{"formula": "NaCl (Pm-3m, polycrystal, 295 K): thermal conductivity of the high-pressure CsCl-type phase at 66 GPa and room temperature, against 16 W/(m K) at 35 GPa", "source": "experimental", "value [W/(m K)]": 33}
{"formula": "SiC (F-43m, 4-layer polytype, in the basal plane, 300 K): Thermal conductivity in the basal plane at 300 K of SiC in the hexagonal 4H polytype (P63mc) instead of zinc blende; the 4H crystal's own value, not a difference from the cubic one", "source": "experimental", "value [W/(m K)]": 415}
{"formula": "BAs (F-43m, 295 K): Peak thermal conductivity, reached at 12 GPa, at one spot of a defect-rich BAs crystal, up from 150 W/(m K) at ambient pressure; the authors attribute the rise mainly to defects being compressed, not to intrinsic phonon scattering", "source": "experimental", "value [W/(m K)]": 600}